Zn2Te3O8 (C2/c, powder, 298.15 K) | experimental | formation enthalpy -1722 kJ/mol